Reported measurements

- UCoO4 (Imma, of the Co moments, at low temperature, for Co): magnetic order (measured) antiferromagnetic
- EuZn2Ge2 (I4/mmm, by magnetic susceptibility, at low temperature): magnetic order (measured) antiferromagnetic